Laboratory data

Experiment gives H4C5N2O2 (Pnma, 150 K) a unit cell of a = 11.326 Å, b = 6.318 Å, c = 7.339 Å, 10.10 Å³ per atom. Experiments find that Ca5Si2CO11 (P21/c) has a unit cell of 12.85 Å³ per atom. Experiments find that C6Al2Cl10N2S4 (P-1, 293 K) has a unit cell of a = 7.202 Å, b = 7.229 Å, c = 11.284 Å. Experiment gives SrYSi4N7 (P63mc, powder, hexagonal BaYbSi4N7 type) a unit cell of a = 6.016 Å, c = 9.789 Å. Experiment gives CuH12C6S2N4O (Cc, 293 K) a unit cell of 11.28 Å³ per atom. Experiment gives CaRh2 (Fd-3m) a unit cell of a = 7.525 Å. Experiments find that GeBi4Te7 (P-3m1, powder, hexagonal layered 12-layer stack) has a unit cell of c = 23.89 Å. Experiments find that K2H4OsO6 (I4/mmm, 173 K) has a unit cell of a = 5.586 Å, c = 9.417 Å, 11.30 Å³ per atom. Experiments find that Lu2C3N6 (R32, 293 K) has a unit cell of a = 6.273 Å, c = 14.681 Å, 15.16 Å³ per atom. Experiment gives CrNiF6 (R-3c) a unit cell of a = 4.975 Å, c = 13.262 Å. Experiment gives LiGe2N3 (Cmc21, powder) a unit cell of a = 9.552 Å, b = 5.523 Å, c = 5.039 Å. Experiments find that W (Pm-3n) has a unit cell of a = 5.083 Å, 16.42 Å³ per atom. Experiment gives Sr2MgB2O6 (C2/m, 113 K) a unit cell of 11.35 Å³ per atom. Experiment gives Cd0.987Mn0.013GeAs2 (I-42d) a unit cell of a = 5.944 Å, c = 11.216 Å. Experiments find that HfRh3 (Pm-3m) has a unit cell of a = 3.912 Å. Experiments find that PdTe2 (P-3m1) has a unit cell of a = 4.03 Å, c = 5.12 Å. Experiment gives C10H10Cl2N2Pt (P-1, 100 K) a unit cell of 11.38 Å³ per atom. Experiment gives LaNiO3 (R-3c, powder, 295 K) a unit cell of a = 5.452 Å, c = 13.157 Å. Experiments find that NiP2 (C2/c) has a unit cell of 14.59 Å³ per atom. Experiment gives Cs4PbO3 (P21) a unit cell of 29.84 Å³ per atom. Experiments find that MoTe2 (P21/m, powder, 1T' monoclinic, 300 K) has a unit cell of c = 13.818 Å. Experiment gives Na2Cu3Si4O12 (Pnma) a unit cell of a = 7.519 Å, b = 10.203 Å, c = 13.567 Å, 12.39 Å³ per atom. Experiments find that SrCuSe2O6 (C2/c) has a unit cell of 15.26 Å³ per atom. Experiments find that ZrMn6Sn5.5In0.5 (P6/mmm) has a unit cell of a = 5.445 Å, c = 8.988 Å.